Bi1.5Sb0.5YO4Cl
Band gap: 2.1 eV

BiOBr0.125I0.875
Band gap: 1.75 eV